Ce4Se3O4
Band gap: 1.69 eV

MgBi2O6
Band gap: 1.8 eV